What is the forbidden gap of TiAs? It has none, as it is a metal. Another example is Cs2TiI6, with a forbidden gap of 1.02 eV.